The band gap is 1.87 eV for SnS1.7Se0.3, 2.6 eV for Tl2SiS3, 2.88 eV for SrTb2S4, 2.06 eV for BaScCuS3, 3.57 eV for lithium indium sulfide (LiInS2), 1.6 eV for cadmium chromium sulfide (CdCr2S4), 2.88 eV for Y3GaS6, 1.41 eV for HgBi2S4, 2.5 eV for tetraarsenic tetrasulfide (As4S4) and 3.1 eV for boron monosulfide.